GaFeO₃
Band gap: 2.7 eV

MgSiO₃
Band gap: 8.8 eV

Fe₂O₃
Band gap: 2.2 eV

NdZnAsO
Band gap: 1.9 eV